How wide is the band gap in ZnSe0.5Te0.5? It's approximately 2.3 eV.

The accepted value for the band gap of InGaZn9O12 is around 3.02 eV.

Zn2In2S5 exhibits a band gap of about 2.62 eV.

How wide is the band gap in ZFO? It's 1.9 eV.

Take the band gap of BaZnSnS4 to be about 3.25 eV.

Consider Na6ZnSe4, which has a band gap of 3.0 eV.